| Material | Eg (eV) |
|---|---|
| Mo₆S₆Br₂ | 0 |
| GeS0.79Se0.21 | 1.49 |